Bandgap
- DyOBr: 5.41 eV
- Pb₃Se₂Br₂: 1.48 eV